The band gap is 3.57 eV for LiGaSe₂, 1.15 eV for Ga2Se0.3Te2.7, 2.5 eV for MnGa₂Se₄ and 0.4 eV for Ga0.6In0.4Sb.